CsAgCl2 possesses a band gap of approximately 4.17 eV.

AgInO2 is characterized by a band gap of 1.92 eV.